The band gap is 1.75 eV for Cd0.89Mn0.11Te, 2.5 eV for MnGeN2, 0.59 eV for Ba2Mn2Sb2O, 3.6 eV for Mg0.457Mn0.543SiN2, 0.41 eV for BaMn2Sb2, 1.3 eV for MnTe, 0 eV for BaMo6Se8, 0 eV for MoIr, 0.28 eV for YMoB4 and 0 eV for Mo2N.